SrSiN₂ is a wide-gap material. Its band gap is approximately 4.2 eV. The band gap of Sr₃Al₂O₆ is approximately 6.3 eV.